How wide is the forbidden gap in EuTe? It's 2.0 eV. The conduction band of Eu3S4 lies about 1.7 eV above its valence band. It takes 1.7 eV to lift an electron across the forbidden gap of Eu2CuO4. EuGa2Te4 has a forbidden gap of 1.1 eV. EuH2 is a semiconductor whose forbidden gap is 1.85 eV. For Eu(MgBi)2, the forbidden gap is about 0.3 eV.